Consider zinc iron oxide, which has a forbidden gap of 1.9 eV.

Iron digermanide (FeGe2) is a metallic conductor, and has no forbidden gap.

Eg(Ba2FeSbS5) = 0.95 eV.

What is the forbidden gap of FeGa2.466Al0.534? It is about 0.35 eV.

Fe2Mo3O8 is a semiconductor with a forbidden gap of approximately 1.0 eV.

Cs2FeP2Se6 has a forbidden gap of approximately 2.02 eV.